TaFe2 has a band gap of 0 eV. It is a metal. Fe2As is a metal, with no band gap. TlFeSe2 is characterized by a band gap of 0.68 eV. The conduction band of Fe0.17ZrSe2 lies 0.43 eV above its valence band. Fe1.4Ga0.6O3 is characterized by a band gap of 2.46 eV. The valence and conduction bands of Ca2FeOsO6 are separated by around 1.2 eV.